PtZr has a gap of 0 eV. It is a metal.

SnZrSe3 is a semiconductor with a gap of approximately 1.07 eV.

The valence and conduction bands of BaHf0.45Zr0.55S3 are separated by approximately 1.88 eV.

For Zr2SeC, the gap is zero.

The accepted value for the gap of NaZrCuSe3 is around 1.0 eV.

It takes 1.1 eV to lift an electron across the gap of zirconium triselenide.

Zr3Pb is a metal (Eg = 0 eV).

Zr2Co is metallic, so its gap is 0 eV.

Zirconium dodecaboride is a metallic conductor, and has no gap.

What is the gap of Zr3Al? It has none, as it is a metal.